Nb3Se5Cl7 is characterized by a band gap of approximately 1.49 eV.

The valence and conduction bands of Tl2In2SeS3 are separated by 2.19 eV.

MgSe is known to have a band gap of 4.05 eV.

The accepted value for the band gap of Zn0.59Be0.41Se is about 3.64 eV.